LuVO4
Gap: 3.8 eV

LuOs3B2
Gap: 0 eV

LuFeO3
Gap: 2.06 eV

MgCu2
Gap: 0 eV

MgSn(OH)6
Gap: 4.09 eV

MgO
Gap: 7.8 eV

Li0.02Mg0.99Zr0.99N2
Gap: 2.0 eV

MgGa2Se4 (I-4)
Gap: 2.96 eV

Mg3P2
Gap: 1.6 eV

Ca0.999Eu0.001MgSi2O6
Gap: 7.9 eV